Experimental results

- Mn3Ge (I4/mmm, film, 48 nm): Ni content at which the measured saturation magnetisation of tetragonal Mn3Ge, falling linearly as Ni replaces Mn, extrapolates to zero (approximate; films measured from Mn2.94Ge to about Mn2.71Ni0.32Ge, soft impurity signal removed): value (experimental) 15 at.% Ni
- TiAl (P4/mmm, polycrystal, 1173 K): Solubility limit of Ni in gamma-TiAl at 900 C on its Ti-rich side, in at.% of all atoms: the Ni content of the gamma phase (Ti51.5Ni0.7Al47.8) in equilibrium with Ti3Al and a ternary Ti-Ni-Al phase. The sublattice that Ni occupies was not measured: value (experimental) 0.7 at.% Ni